Values from experiment

MnN (Fm-3m, of type I, with moments alternating along c, by neutron diffraction, on a powder) | experimental | magnetic order antiferromagnetic
HoTe3 (Cmcm, in a collinear up-up-down-down pattern within each layer, at 1.5 K, by neutron diffraction, on a single crystal) | experimental | magnetic order antiferromagnetic
Cr6Ge6Tb (P6/mmm, with canted moments, by neutron diffraction, on a powder) | experimental | magnetic order ferrimagnetic
Ni2SiO4 (Pnma, at 2 K, by neutron diffraction, on a powder) | experimental | magnetic order antiferromagnetic